Experimental results

## NaLa(WO4)2 (I41/a, 300 K)
Measured results
highest zone-centre phonon: 923 cm⁻¹

## Ba2YNbO6 (Fm-3m, powder)
Measured results
highest zone-centre phonon: 806 cm⁻¹

## BaSr(MoO4)2 (I41/a)
Measured results
highest zone-centre phonon: 892 cm⁻¹

## BiSI (Pnma, film, orthorhombic paraelectric)
Measured results
highest zone-centre phonon: 285 cm⁻¹

## Mg2SiO4 (Pnma)
Measured results
highest zone-centre phonon: 987 cm⁻¹

## PbI2 (P-3m1, film, layered hexagonal, 300 K)
Measured results
highest zone-centre phonon: 94.1 cm⁻¹

## In2O3 (Ia-3, film, cubic bixbyite (bcc))
Measured results
highest zone-centre phonon: 627 cm⁻¹

## Sb2Te3 (R-3m)
Measured results
highest zone-centre phonon: 166.4 cm⁻¹

## GeH (P63mc, powder, hexagonal 2H layered)
Measured results
highest zone-centre phonon: 1994 cm⁻¹

## ThO2 (Fm-3m, by Raman spectroscopy, on a single crystal)
Measured results
highest zone-centre phonon: 466 cm⁻¹

## WSe2 (P63/mmc, few layer, 2 layers, 2H intrinsic bilayer, 300 K)
Measured results
highest zone-centre phonon: 309 cm⁻¹

## TbAsO4 (I41/amd)
Measured results
highest zone-centre phonon: 888 cm⁻¹